Na₂MnGe₂Se₆ is known to have a bandgap of 1.93 eV. Li₄MgGe₂S₇ (Eg = 4.12 eV) is a wide-gap material. Cu₂CdGeSe₄ and Ge(SeO₃)₂ have bandgaps of 1.2 and 5.27 eV, respectively.